Li₃Ge₃Se₆
Band-gap energy: 2.08 eV

BaFe1.79Se3
Band-gap energy: 0.3 eV